Bandgap
- NbO2F: 3.2 eV
- LaFe0.5Mo0.5O3: 2.03 eV